{"formula": "TiS (R-3m): Lattice constant c of TiS in the NiAs-type (P63/mmc) form, with two formula units per cell, rather than the R-3m form", "source": "measured", "value [A]": 6.38}
{"formula": "InN (P63mc, film): Mean In-N nearest-neighbour bond length with 3.7% of the In in InN replaced by Ga (uncertainty 0.02 A; 2.15 A in pure InN)", "source": "measured", "value [A]": 2.15}
{"formula": "CaF2 (Fm-3m, powder, 300 K): Ba-F nearest-neighbour bond length around Ba substituting on-centre for Ca in CaF2 with 1 mol% Ba, at 300 K (uncertainty 0.024 A); longer than the host's Ca-F distance, given as 2.369 A", "source": "measured", "value [A]": 2.568}
{"formula": "BaZrO3 (Pm-3m, powder, 300 K): Zr-O nearest-neighbour bond length at 300 K in cubic BaZr0.35Ti0.65O3 (65% of Zr replaced by Ti); unchanged, within the 0.01 Å uncertainty, from 2.11 Å in undoped BaZrO3", "source": "measured", "value [A]": 2.1}